As4U3 is a metal, with no band gap.

AsOsZr is a metallic conductor, and has no band gap.